With an energy gap of approximately 2.65 eV, Mn(SbO2)2 is a semiconductor. The valence and conduction bands of Fe2Mo3O8 are separated by about 1.0 eV.